## Bi (R-3m, 295 K): Change in the hexagonal lattice constant a of Bi per atomic percent of Sb replacing Bi, at room temperature, from a linear fit starting at 4.546 A for pure Bi (negative means a shrinks)
Lab-measured results
value: -23.84 1e-4 A per at.% Sb

## Bi (R-3m): Change in the hexagonal lattice constant c of Bi per atomic percent of Sb replacing Bi, near liquid-nitrogen temperature, from a linear fit starting at 11.814 A for pure Bi (negative means c shrinks)
Lab-measured results
value: -48.75 1e-4 A per at.% Sb